| Material | Energy gap (eV) |
|---|---|
| CsZnHoTe3 | 2.12 |
| Cs3Bi1.34Sb0.66Br9 | 2.49 |